The energy gap is 0 eV for Pd17Se15, 1.08 eV for Tl2Sn(AsSe3)2, 2.9 eV for Cs2HgSe2 and 1.73 eV for Hf3SeS5.